Triuranium silicide is a metallic conductor, and has no band gap. C₄H₁₉Cs₁₉Hg₇N₄Se₁₉ is known to have a band gap of 2.1 eV. With a band gap of 2.49 eV, Zn0.83Cd0.17Se is a semiconductor. With a band gap of 0.35 eV, GePb₄Se₅ is a narrow-gap material.